Table 6. Forbidden gap of some solids
Material	$E_g$ (eV)
CsZnAgS2	2.12
CsF	9.9
CsI3	1.79
CsPbBr1.8Cl1.2	2.53
Cs2MgSn3Se8	1.92
C8Cs	0